Reported measurements

Na2PdF4 (P21/c) was studied experimentally, and its unit cell equals a = 3.41 Å, b = 5.61 Å, c = 9.99 Å.

As measured, YMn6Sn6 (P6/mmm, hexagonal, kagome layers) is found to have a unit cell of a = 5.54 Å, c = 9.02 Å.

As measured, DyNi4As2 (P42/mnm) is found to have a unit cell of a = 7.24 Å.

As measured, Gd0.1Bi0.9FeO3 (R3c) is found to have a unit cell of a = 5.6 Å, c = 13.72 Å.

As measured, ThSeO (P4/nmm) is found to have a unit cell of a = 4.04 Å, c = 7.03 Å, 19.1 Å³ per atom.

BaGaSiH (P3m1) was studied experimentally, and its unit cell equals a = 4.3 Å, c = 5.27 Å, 21.1 Å³ per atom.

LaAgGa (Imma) was studied experimentally, and its unit cell equals a = 4.7 Å, b = 7.54 Å, c = 7.95 Å.

As measured, BiCuSO (P4/nmm) is found to have a unit cell of a = 3.87 Å, c = 8.56 Å.

KHgC3(SN)3 (P21/m, 293 K) was studied experimentally, and its unit cell equals a = 11.27 Å, b = 4.08 Å, c = 10.98 Å.

Ti2N (I41/amd) was studied experimentally, and its unit cell equals a = 4.14 Å, c = 8.8 Å, 12.6 Å³ per atom.

As measured, SnI2 (P-3m1, monolayer, layered 2H-PbI2 type (1T) monolayer) is found to have a unit cell of a = 4.48 Å.

As measured, Li3V2P3O12 (P21/c, 290 K) is found to have a unit cell of 11.2 Å³ per atom.

Cu3Ge (Pmmn) was studied experimentally, and its unit cell equals c = 4.55 Å.

As measured, Na3H(SO4)2 (P21/c, 293 K) is found to have a unit cell of a = 8.64 Å, b = 9.64 Å, c = 9.14 Å.

As measured, Ca2Ce3CF3 (R3) is found to have a unit cell of a = 7.13 Å, c = 69.4 Å, 37.7 Å³ per atom.

TaS2 (P-3m1, powder) was studied experimentally, and its unit cell equals a = 3.37 Å, c = 5.9 Å.

As measured, Cs2Sn3HgS8 (P212121, 293 K) is found to have a unit cell of a = 7.67 Å, b = 12.34 Å, c = 17.9 Å, 30.2 Å³ per atom.

LaF3 (P-3c1) was studied experimentally, and its unit cell equals a = 7.18 Å, c = 7.35 Å, 13.7 Å³ per atom.

PrSeF (P4/nmm, powder) was studied experimentally, and its unit cell equals a = 4.05 Å.

As measured, Lu2Ge2O7 (P43212) is found to have a unit cell of a = 6.72 Å, c = 12.21 Å.

As measured, YbNdSe3 (Cmcm) is found to have a unit cell of a = 4 Å, b = 13.05 Å, c = 9.86 Å, 25.7 Å³ per atom.

As measured, Ba7Li2P12(PbO20)2 (P-1, 296 K) is found to have a unit cell of a = 7.55 Å, b = 7.84 Å, c = 15.83 Å.

As measured, C15H7Cl2N4O2 (P21/c, 293 K) is found to have a unit cell of 11.9 Å³ per atom.

As measured, Sr2TiO4 (I4/mmm) is found to have a unit cell of a = 3.88 Å, c = 12.6 Å, 13.6 Å³ per atom.

As measured, TmAu3 (Pmmn) is found to have a unit cell of a = 5.07 Å, b = 6.03 Å, c = 4.93 Å, 18.8 Å³ per atom.

Eu4Sb2O (I4/mmm) was studied experimentally, and its unit cell equals a = 4.92 Å, c = 17.12 Å.

As measured, C8H3BO2 (P-6m2) is found to have a unit cell of a = 14.97 Å, c = 3.4 Å, 15.7 Å³ per atom.

NaAlSi2O6 (C2/c, 184 K) was studied experimentally, and its unit cell equals 10.0 Å³ per atom.

As measured, PbSe0.54S0.46 (Fm-3m) is found to have a unit cell of a = 6.04 Å.

As measured, PrClO (P4/nmm, powder) is found to have a unit cell of c = 6.81 Å.

As measured, UAg2W2O10 (Pnma) is found to have a unit cell of a = 8.64 Å, b = 7.56 Å, c = 12.45 Å, 13.6 Å³ per atom.

As measured, TbOs2Si2 (I4/mmm) is found to have a unit cell of a = 4.13 Å, c = 9.72 Å.